Measured properties

formula	unit cell (experimental)
C12H8INO2 (Fdd2, 293 K)	a = 8.215 Å, b = 18.892 Å, c = 14.4 Å, 11.64 Å³ per atom
Zn0.89Cd0.11WO4 (P2/c, 293 K)	a = 4.747 Å, b = 5.767 Å, c = 4.963 Å
GeP2H16C6I2 (P-1, 120 K)	12.36 Å³ per atom
LaRu4P12 (Im-3, filled skutterudite, 300 K)	a = 8.061 Å
Ba0.6Eu0.4TiO3 (Pm-3m, 95% dense, 295 K)	a = 3.963 Å
GdAg2Si2 (I4/mmm)	a = 4.151 Å, c = 10.709 Å
Cs2Li2GeO4 (P-1, powder)	b = 5.86 Å, c = 5.714 Å
BaNiSn3 (I4mm)	a = 4.82 Å
HfCoSn (P-62c)	a = 7.131 Å, c = 7.054 Å
K2UO4 (I4/mmm)	a = 4.335 Å, c = 13.13 Å, 17.62 Å³ per atom
C10H10Br4 (P21/c, 298 K)	a = 6.97 Å, b = 9.88 Å, c = 9.235 Å
NaOH (Cmcm, powder, alpha, orthorhombic, Cmcm setting, 300 K)	a = 3.404 Å
AgNbO3 (Pmc21, powder, orthorhombic perovskite, 298 K)	a = 15.648 Å, b = 5.552 Å, c = 5.609 Å
HoTiGe (P4/nmm)	a = 4.015 Å, c = 7.568 Å, 20.34 Å³ per atom
Ni (Fm-3m)	a = 3.524 Å, 10.94 Å³ per atom
KHgAs (P63/mmc)	a = 4.506 Å, c = 9.976 Å
CsZnPO4 (P21/c)	16.50 Å³ per atom
C5H5BO4 (P21/c, 100 K)	a = 3.66 Å, b = 14.252 Å, c = 11.447 Å
TaNbVMoW (Im-3m)	a = 3.185 Å
NaTiSi2O6 (C2/c, 215 K)	10.93 Å³ per atom
PrMnGe (P4/nmm)	a = 4.182 Å
CdSnF6 (R-3)	a = 5.37 Å, c = 14.47 Å, 15.06 Å³ per atom
KAsO3 (P21/c, 100 K)	17.18 Å³ per atom
Fe2.5Mn0.5Sn (P63/mmc)	a = 5.476 Å, c = 4.364 Å